Measured properties

As measured, InVO4 (Cmcm, powder) is found to have a bulk modulus of 69 GPa.
As measured, YbMg2Bi2 (P-3m1) is found to have a bulk modulus of 38 GPa.
As measured, VPd3 (Fm-3m) is found to have a bulk modulus of 179.7 GPa.
CoZr2 (I4/mcm, tetragonal CuAl2-type, 303 K) was studied experimentally, and its bulk modulus equals 100 GPa.
MgSiO3 (P21/c) was studied experimentally, and its bulk modulus equals 111.1 GPa.
As measured, FeSb2 (Pnnm, orthorhombic marcasite-type) is found to have a bulk modulus of 84 GPa.
ZnAu (Pm-3m) was studied experimentally, and its bulk modulus equals 131.5 GPa.
RbH (Fm-3m, powder) was studied experimentally, and its bulk modulus equals 10 GPa.
Fe2O3 (Pna21, nanostructure, epsilon, orthorhombic) was studied experimentally, and its bulk modulus equals 173 GPa.
CeN (Fm-3m, with its pressure derivative fixed at 4, at room temperature, by x-ray diffraction under pressure, on a powder) was studied experimentally, and its bulk modulus equals 156 GPa.
TaC0.99 (Fm-3m, powder, rocksalt (B1), 296 K) was studied experimentally, and its bulk modulus equals 305 GPa.
V2O3 (R-3c, powder) was studied experimentally, and its bulk modulus equals 197 GPa.
Fe4N (Pm-3m, powder, cubic, 300 K) was studied experimentally, and its bulk modulus equals 144.4 GPa.
As measured, Au (Fm-3m) is found to have a bulk modulus of 173 GPa.
As measured, YOs4P12 (Im-3, powder) is found to have a bulk modulus of 189 GPa.
As measured, CePt3Si (P4mm, powder) is found to have a bulk modulus of 128 GPa.